The conduction band of MgSiP2 lies 2.03 eV above its valence band. For Mg0.457Mn0.543SiN2, Eg = 3.6 eV. For BaFMgBi, Eg = 0.9 eV. The band gap of LuB2C2 is 0 eV, as it is metallic. The accepted value for the band gap of LuI3 is 4.2 eV. Lu2Si2O7 has a band gap of around 7.15 eV.